Band gap
- palladium disulfide (PdS2): 0.7 eV
- Cu2CdGeS3.2Se0.8: 1.88 eV
- Ag2PbGeS4: 1.68 eV
- tantalum trisulphide: 0.14 eV
- Er2Ti2S2O5: 1.94 eV
- Cu2BaSnSeS3: 1.8 eV